Reported measurements

FeSn (P6/mmm, film, 25.5 nm, in the basal plane, 300 K) was studied experimentally, and its resistivity equals 194 μΩ cm.
As measured, EuNi2P4 (Fddd, polycrystal, 85% dense, 300 K) is found to have a resistivity of 350 μΩ cm.
Mg (P63/mmc, along c, 293 K) was studied experimentally, and its resistivity equals 3.84 μΩ cm.
As measured, NdNiO3 (Pnma, 300 K) is found to have a resistivity of 1200 μΩ cm.
As measured, PbAu2 (Fd-3m, 295 K) is found to have a resistivity of 35.9 μΩ cm.
As measured, HoBi (Fm-3m, 300 K) is found to have a resistivity of 25.6 μΩ cm.
SnSb (R-3m, 295 K) was studied experimentally, and its resistivity equals 28 μΩ cm.
As measured, Co3Se4 (C2/m, polycrystal, 300 K) is found to have a resistivity of 300 μΩ cm.
As measured, Cu (Fm-3m, fcc, 300 K) is found to have a resistivity of 1.71 μΩ cm.
As measured, TiSi2 (Fddd, film, 110 nm, C54 face-centered orthorhombic, 295 K) is found to have a resistivity of 19 μΩ cm.
Pr(Sb3Ru)4 (Im-3, 300 K) was studied experimentally, and its resistivity equals 632 μΩ cm.
As measured, OsO2 (P42/mnm, 295 K) is found to have a resistivity of 30.7 μΩ cm.